The band gap of SrIr₂ is 0 eV, as it is metallic. It takes about 3.9 eV to lift an electron across the band gap of Sr₂YNbO₆. It takes about 1.93 eV to lift an electron across the band gap of SrBi₂O₆. SrPt₂As₂ has no band gap: it is a metal.